Experimental results

composition, source, value [Å]
"LaTiO3 (Pnma, film): Out-of-plane pseudocubic lattice parameter of a coherent pseudocubic (001) LaTiO3 film under -1.6% (compressive) biaxial strain (in-plane parameter 3.905 Å on SrTiO3; bulk pseudocubic 3.97 Å)", lab-measured, 4.015